Cs2SnCl5.77Br0.23 is characterized by a band gap of around 4.63 eV.

HgCl2 ($E_g$ = 4.4 eV) is a wide-gap material.